Another example is Li2PbSiS4, with a bandgap of 2.51 eV.

The conduction band of Li0.95Zn0.05Ge1.95Ga0.05N3 lies around 3.81 eV above its valence band.

Li3InP2 is characterized by a bandgap of around 1.99 eV.

It takes approximately 3.07 eV to lift an electron across the bandgap of Li2BaSnS4.